Laboratory data

formula & method & heat of fusion [kJ/mol] \\
\hline
NaF (Fm-3m, by drop calorimetry) & experiment & 34 \\
GeSe2 (P21/c, at 1,009 K) & experiment & 24 \\
LiBH4 (P63mc) & experiment & 7.6 \\
Yb2Si2O7 (C2/m, at 2,182 K, by differential thermal analysis, on a powder) & experiment & 151 \\